| Compound | Band gap (eV) |
|---|---|
| HgI2 (tetragonal) | 2.13 |
| silver iodate (AgIO3) | 3.4 |
| Cs3Bi2Br4.44I4.56 | 2.13 |
| C22H18NPCuI | 2.3 |
| iridium(III) iodide (IrI3) | 1.49 |
| bismuth(III) iodide (BiI3) | 1.7 |
| potassium iodide | 6.2 |
| TlPb2Br3I2 | 2.53 |
| BiI0.3Br0.7 | 0.2 |
| rhodium triiodide (RhI3) | 1.2 |